| Crystal | Band gap (eV) |
|---|---|
| CsNbWO6 | 3.5 |
| Cs2PtI6 | 1.3 |
| Cs2PtBr6 | 1.88 |
| BaCsFe4As4 | 0 |
| CsSn0.28Ge0.72Br3 | 2.3 |
| CsBr | 7.3 |
| CsZnHoTe3 | 2.12 |
| Cs3Sb | 1.6 |
| Cs2PdBr6 | 1.6 |
| CuCr2S4 | 0 |